In4SnSe4 exhibits a band gap of 1.6 eV. The band gap of Al2Se3 is around 3.1 eV. SnTe(PbSe)4 ($E_g$ = 0.14 eV) is a narrow-gap material. The band gap of LuMo6Se8 is 0 eV, as it is metallic. SnS1.4Se0.6 is characterized by a band gap of about 1.65 eV. Another example is NaZrCuSe3, with a band gap of approximately 1.0 eV.